| Material | $E_g$ (eV) |
|---|---|
| TaAgSe2O7 | 3.55 |
| KTa0.5Nb0.5O3 | 3.6 |
| lanthanum tantalum oxynitride (LaTaON2) | 2.0 |
| SBT (SrBi2Ta2O9) | 4.0 |